Band gap
- CsBi₂: 0 eV
- LuBi: 0 eV
- Bi₂Ir₂O₇: 0 eV
- CuBiSeCl₂: 1.33 eV